Band gap
- InSbMoO₆: 2.9 eV
- Ag₂Mo₂O₇: 2.63 eV
- La₂O₃: 6.0 eV
- Ca0.95Mn0.05MoO4: 3.76 eV
- YVO₃: 1.7 eV
- Sr₂Sb₂O₇: 4.0 eV